FeSb₂Te is a narrow-gap material with a gap of approximately 0.27 eV. For Ca₄Al₂O₆Fe₂As₂, the gap is zero. PtFe has a gap of 0 eV. It is a metal. CeFe₉Si₄ has no gap: it is a metal.